Some typical values of the gap are 3.62 eV for Sn3PO5F, 5.38 eV for Sr2ScO3F, 2.58 eV for C16H22Br6F2N2Sn and 12.0 eV for CaF2.